Measured properties

Q: What elastic constant C14 has been measured for As (R-3m)?
A: -3.7 GPa.

Task: give the experimental result for MgCO3 (R-3c).
Answer: elastic constant C14 20 GPa

Task: give the experimental result for K3NaCr2O8 (P-3m1, 295 K).
Answer: elastic constant C14 2.9 GPa